Another example is Y₂GdSbO₇, with a band gap of 2.44 eV.

Ba₂YInSe₅ ($E_g$ = 2.31 eV) is a semiconductor.

The valence and conduction bands of yttrium palladium bismuthide are separated by 0.1 eV.

For Rh₃Y, the band gap is zero.